| Compound | Band gap (eV) |
|---|---|
| CdAs₂ | 1.0 |
| PdPAs | 0.45 |
| SrPtAs | 0 |
| Ba₂As₂Se₅ | 1.45 |
| In0.82Ga0.18As | 0.54 |
| V₃AsN | 0 |
| InAs0.4Sb0.6 | 0.1 |
| ZnAs₂ | 0.92 |
| Rb₃Ta₂AsS₁₁ | 2.21 |
| SbAs | 0 |